| Material | E_g (eV) |
|---|---|
| ZnEuGeS4 | 2.26 |
| K2EuSiSe5 | 2.0 |
| Eu(CdP)2 | 1.23 |
| Sr2SnSe3F2 | 2.24 |